Ag₂Nb₄O₁₁ possesses a band gap of around 3.1 eV. NbC is a metal (E_g = 0 eV). For NbAgSe₂O₇, E_g = 3.12 eV. With a band gap of approximately 3.25 eV, CsBa₂Nb₃O₁₀ is a wide-gap material. Rb₇NbAs₄ (E_g = 1.8 eV) is a semiconductor. What is the band gap of IrNb? It has none, as it is a metal. NbI₅ is characterized by a band gap of approximately 1.0 eV. Nb₃Te has a band gap of 0 eV. It is a metal. What is the band gap of CrNbO₄? It is 2.39 eV. For Nb₃S₄, the band gap is zero.